Consider Sr2Ni0.2Zn0.8TeO6, which has a gap of about 4.05 eV.

Bi2Te1.584S1.416 has a gap of around 0.2 eV.

Hg2TeBr3 is a semiconductor with a gap of around 2.03 eV.

With a gap of approximately 4.96 eV, Mg3Pb3TeP2O14 is a wide-gap material.